KIO₃ ($E_g$ = 4.02 eV) is a wide-gap material.

Another example is K₂Hg₃Sn₂S₈, with a band gap of around 2.4 eV.

NaK₃Sn₃Se₈ is characterized by a band gap of around 2.2 eV.

KSbS₂ is characterized by a band gap of approximately 1.67 eV.

The accepted value for the band gap of KYbSiS₄ is 2.34 eV.

For KOs₂O₆, the band gap is zero.

For K(NiS)₂, the band gap is zero.

$E_g$(KBiO₃) = 2.04 eV.

KZrCuS₃ has a band gap of about 1.4 eV.

With a band gap of around 4.3 eV, K₃WO₃F₃ is a wide-gap material.